| formula | band gap [eV], experimental |
|---|---|
| La5Cu6.33O4S7 (Imma, orthorhombic layered oxysulfide with interstitial Cu, single-crystal optical absorption, 298 K) | 2.0 |
| Bi2Te2S (R-3m, polycrystal, from the Seebeck coefficient against temperature) | 0.22 |
| LiMgP (F-43m, optical) | 2.43 |
| Cu12As4S13 (I-43m, nanostructure) | 1.75 |
| MoTe2 (P63/mmc, 2H, infrared measurement at ambient conditions, 300 K) | 0.88 |
| Cd2GaAgSe4 (Pmn21, optical absorption edge, 293 K) | 1.7 |
| Sn0.943Cu0.057S2 (P-3m1, film, optical absorption) | 1.7 |
| Si2Te3 (P-31c, nanostructure, layered hexagonal Te sublattice with Si-Si dimers, reflection spectroscopy, 150 K) | 2.33 |
| Ta2Pd3Te5 (Pnma, orthorhombic Pnma layered van der Waals, ARPES) | 0.05 |
| Pb0.88Ag0.12Se (Fm-3m, film, optical band gap) | 0.31 |
| BaPd(SeO3)2 (C2/c, powder, diffuse reflectance absorption edge) | 2.15 |
| Mg0.04Zn0.96O (P63mc, wurtzite, derived from absorption and photoluminescence, 300 K) | 3.46 |